Measured properties

## MgCr2O4 (Cmcm, with its pressure derivative fixed at 4, by x-ray diffraction under pressure)
Experimental results
bulk modulus: 185.4 GPa

## CoO (Fm-3m, powder)
Experimental results
bulk modulus: 190.5 GPa

## Fe71Si29 (Pm-3m, B2 ordered, 300 K)
Experimental results
bulk modulus: 199 GPa

## FeN (P63/mmc)
Experimental results
bulk modulus: 185 GPa

## RbF (Fm-3m, 4.2 K)
Experimental results
bulk modulus: 30.1 GPa

## PbSO4 (Pnma)
Experimental results
bulk modulus: 59 GPa

## FeH (P63/mmc)
Experimental results
bulk modulus: 131.1 GPa

## Al2O3 (R-3c)
Experimental results
bulk modulus: 254 GPa

## Ti (P6/mmm)
Experimental results
bulk modulus: 107 GPa

## Mn3O4 (I41/amd, powder, tetragonal spinel)
Experimental results
bulk modulus: 134 GPa

## Ho2Ti2O7 (Fd-3m)
Experimental results
bulk modulus: 213 GPa

## FePt(CN)6 (Fm-3m, powder)
Experimental results
bulk modulus: 33 GPa

## Ni2SiO4 (Pnma, olivine, 300 K)
Experimental results
bulk modulus: 165 GPa

## SrIr2 (Fd-3m, cubic Laves phase C15 (MgCu2 type))
Experimental results
bulk modulus: 148.7 GPa

## HgGa2S4 (I-4, powder)
Experimental results
bulk modulus: 48.4 GPa

## ScN (Fm-3m, powder)
Experimental results
bulk modulus: 221 GPa

## NdGaO3 (Pnma)
Experimental results
bulk modulus: 177 GPa

## Gd2Zr2O7 (Fd-3m)
Experimental results
bulk modulus: 174 GPa

## NaF (Fm-3m)
Experimental results
bulk modulus: 45.7 GPa

## InN (P63mc, powder)
Experimental results
bulk modulus: 126 GPa

## BN (P63mc, powder)
Experimental results
bulk modulus: 375 GPa

## Pd3Fe (Pm-3m, atomically ordered cubic (Cu3Au type))
Experimental results
bulk modulus: 188 GPa

## VO2 (P21/c, powder, monoclinic M1, 300 K)
Experimental results
bulk modulus: 213 GPa

## CaO (Fm-3m)
Experimental results
bulk modulus: 113 GPa

## MgAl2O4 (Fd-3m, normal spinel)
Experimental results
bulk modulus: 193 GPa

## FeB (Pnma, powder)
Experimental results
bulk modulus: 248 GPa

## AlH3 (R-3c, powder)
Experimental results
bulk modulus: 45.3 GPa

## Ag3AuTe2 (I4132, powder, cubic petzite)
Experimental results
bulk modulus: 52 GPa

## EuS (Fm-3m)
Experimental results
bulk modulus: 61 GPa

## HgSe (F-43m)
Experimental results
bulk modulus: 51.66 GPa

## PdTe2 (P-3m1, powder, trigonal layered CdI2-type, 300 K)
Experimental results
bulk modulus: 62.9 GPa

## Y2O3 (Ia-3, powder, C-type cubic bixbyite)
Experimental results
bulk modulus: 147 GPa